Table 7. Bandgap of some solids
Material	$E_g$ (eV)
Na2Ga2SiS6	3.93
manganese selenogallate	2.5
In0.4Ga1.6HgSe4	1.99
ZnGa2GeN4	3.02